Some typical values of the bandgap are 3.65 eV for Pb4(BO3)2SO4, 1.46 eV for Gd4O4Se3, 2.07 eV for HoFeO3 and 1.29 eV for Ca3Mn2O7.